Some typical values of the forbidden gap are 0 eV for ScAlAu₂, 2.33 eV for Al0.44In0.56P, 0 eV for YbCuAl, 14.2 eV for argon (Ar), 0 eV for LaIrAs, 0 eV for La₄As₃, 2.87 eV for La₅As₂S₉Cl₃, 1.55 eV for silver arsenate (Ag₃AsO₄), 1.82 eV for boron monoarsenide and 0 eV for AsPd₂.